Table 8. Band gap of some solids
Material	$E_g$ (eV)
B2LaRh3	0
lanthanum lutetium oxide (LaLuO3)	5.6
lanthanum tritelluride	0
La4Bi3	0
La3Ru8B6	0
lanthanum diiodide (LaI2)	0